| Compound | Energy gap (eV) |
|---|---|
| BiTeI | 0.38 |
| Cs2Sn2Br3I3 | 1.56 |
| Tm(IO3)3 | 4.1 |
| Sn(IO3)4 | 3.96 |
| Cs2SnI2Cl2 | 2.62 |
| TlPb2Br3I2 | 2.53 |